The band gap in Fe2TiO5 amounts to around 2.2 eV.

The valence and conduction bands of SnO2 are separated by 3.6 eV.

$E_g$(Tb2O3) = 3.8 eV.

Na2W4O13 and Na2Ta4O11 have band gaps of 3.1 and 4.3 eV, respectively.

The band gap of PtCoO2 is 0 eV, as it is metallic.

What is the band gap of (Al0.17Ga0.83)2O3? It is around 4.98 eV.

K2Fe4O7 has a 1.44 eV band gap.

With a band gap of approximately 0.42 eV, Na2IrO3 is a narrow-gap material.

The valence and conduction bands of PbSbO2I are separated by 2.48 eV.